Band-gap energy
- Li0.6Ag0.4GaS2: 3.4 eV
- silver orthoperiodate (Ag5IO6): 1.4 eV
- Ag2ZnSiS4: 3.28 eV
- Ba3Sc2Ag2Se2O5: 2.58 eV